Reported measurements

- LaNiO3 (R-3c): Critical fraction x of the Ni replaced by Co at which LaNi1-xCoxO3 turns from a metal (lower x) into an insulator (higher x): value (experimental) 0.65 Co fraction x